Germanium diselenide (GeSe2) possesses a bandgap of 2.5 eV.

Thallium monoselenide (TlSe) exhibits a bandgap of 0.74 eV.

Copper manganese tin selenide is characterized by a bandgap of 0.88 eV.

For SnZr0.58Ti0.42Se3, E_g = 0.78 eV.

Arsenic triselenide (As2Se3) is known to have a bandgap of approximately 2.1 eV.

The bandgap in Pb0.83Sn0.17Se amounts to approximately 0.11 eV.